Table 7. Band gap of some solids
Material	E_g (eV)
ZnTiO₃	3.1
TiSe₂	0.08
TiSi₂	0
Pb₂Ti₄O₉F₂	3.0